The valence and conduction bands of Cd(LuS2)2 are separated by about 2.5 eV.

$E_g$(CaS) = 4.4 eV.

Ba2ThS6 is a semiconductor whose band gap is about 2.46 eV.

The conduction band of Sr2CdGe2OS6 lies 3.13 eV above its valence band.

Sr2FeGe2S6O possesses a band gap of around 2.24 eV.

Nb3S4 is a metal ($E_g$ = 0 eV).